CuAlGaO4
Band gap: 1.87 eV

alane
Band gap: 3.72 eV

tristrontium aluminate (Sr3Al2O6)
Band gap: 6.3 eV

Pd2HfAl
Band gap: 0 eV